Consider Gd₃Ga₅O₁₂, which has a forbidden gap of about 5.7 eV. The conduction band of In0.99Ga0.01As lies 0.41 eV above its valence band.